Table 6. Band gap of some solids
Material	E_g (eV)
ZnIn2Te4	1.4
In0.91Ga0.09As	0.47
Ga0.832In0.168As0.134Sb0.866	0.56
In2Te3	1.0
In4SnSe4	1.6
CsCdInTe3	1.78
Ce2RhIn8	0
Na2In2SiS6	3.27
AgIn0.95Sn0.05O2	2.05
YbInCu4	0